CuIr2S4 has a forbidden gap of about 0.15 eV.

LaS0.513Se0.487F is a semiconductor whose forbidden gap is approximately 2.35 eV.